The band gap is 2.3 eV for Nb₂SnO₆, 0 eV for RhSn₂, 2.62 eV for Li₂MgSnSe₄, 0.71 eV for Si0.068Ge0.916Sn0.016, 1.73 eV for tin hexaselenohypodiphosphate (Sn₂P₂Se₆), 0 eV for PdSn₂, 4.42 eV for Cs2SnCl5.11Br0.89, 1.3 eV for Cu2ZnSn0.8Si0.2Se4, 2.62 eV for Cs₂SnI₂Cl₂ and 0 eV for U₃Ni₃Sn₄.